Table 7. Band-gap energy of some solids
Material	E_g (eV)
Cd0.45Mg0.55Se	2.82
CaMg1.42Zn0.58N2	2.8
MgBr2	8.2
Zn0.5Mg0.5Ga2O4	4.75